{"formula": "GdTiO3 (Pnma, 290 K)", "source": "measured", "unit cell": "a = 5.701 Å, b = 7.674 Å, c = 5.403 Å"}